Reported measurements

- Li (Im-3m, polycrystal, 303 K): Fractional rise in the resistance of a polycrystalline Li wire per kg/cm2 of uniaxial tensile stress along the current, at 30 °C (positive: resistance increases under tension). It is the observed resistance, not corrected for the wire's change of length and section; the wire's Young's modulus was 5.0e4 kg/cm2: value (lab-measured) 4.8 1e-5 per kg/cm2